It takes around 0.7 eV to lift an electron across the band gap of SnO. The valence and conduction bands of Sr0.93La0.07TiO3 are separated by around 3.15 eV. Bi₅O₇I has a band gap of around 2.59 eV. SrO has a band gap of 5.8 eV. With a band gap of approximately 4.1 eV, TaO₂F is a wide-gap material. E_g(NdNiO₃) = 0.2 eV. Consider InBO₃, which has a band gap of 5.3 eV. How wide is the band gap in LaVO₄? It's 3.5 eV. BaZr0.84Fe0.16O3 and CsTaWO₆ have band gaps of 3.0 and 3.5 eV, respectively.